- CuAlO2 (R-3m, 3-layer polytype, in the basal plane, Hall, 295 K): hole mobility (measured) 3 cm²/(V s)
- CuGaO2 (R-3m, film, Hall, 295 K): hole mobility (measured) 0.8 cm²/(V s)
- AlSb (F-43m, Hall, 295 K): hole mobility (measured) 505 cm²/(V s)
- CuCSN (P63mc, film, Hall, 295 K): hole mobility (measured) 0.15 cm²/(V s)
- CeRu4P12 (Im-3, polycrystal, 87.1% dense, 7.2e+19 carriers per cm³, Hall, 295 K): hole mobility (measured) 7.8 cm²/(V s)
- CdGeP2 (I-42d, 295 K): hole mobility (measured) 25 cm²/(V s)
- AgInTe2 (I-42d, polycrystal, 96% dense, 5.2e+16 carriers per cm³, Hall, 295 K): hole mobility (measured) 5.83 cm²/(V s)
- Ca(MgBi)2 (P-3m1, polycrystal, 2.4e+18 carriers per cm³, Hall, 295 K): hole mobility (measured) 143 cm²/(V s)
- CuI (F-43m, 4.3e+16 carriers per cm³, Hall, 295 K): hole mobility (measured) 43.9 cm²/(V s)
- CsSnBr3 (Pm-3m, 1e+18 carriers per cm³, Hall, 295 K): hole mobility (measured) 36 cm²/(V s)
- MgAgSb (I-4c2, polycrystal, 4.5e+19 carriers per cm³, Hall, 303 K): hole mobility (measured) 60 cm²/(V s)
- PbS (Fm-3m, Hall, 295 K): hole mobility (measured) 610 cm²/(V s)
- Cu3VS4 (P-43m, Hall, 295 K): hole mobility (measured) 4 cm²/(V s)